E_g(BaGa₂Sb₂) = 0.35 eV.

E_g(AgGaTe₂) = 1.32 eV.

The accepted value for the band gap of PbGa₂S₄ is 2.38 eV.

How wide is the band gap in Al0.25Ga0.25In0.5P? It's about 2.25 eV.

The band gap in Ga0.4In1.6Se3 amounts to around 2.04 eV.

The conduction band of CuAl0.5Ga0.5Se2 lies approximately 2.21 eV above its valence band.

For Sr₂GaSbO₆, E_g = 3.83 eV.

The conduction band of Lu₃Ga₅O₁₂ lies 5.53 eV above its valence band.

CuGaSe₂ is a semiconductor with a band gap of 1.68 eV.

Li₂Ga₂GeS₆ has a 3.51 eV band gap.